The bandgap of Cr2AlC is 0 eV, as it is metallic.

YbAl3 has no bandgap: it is a metal.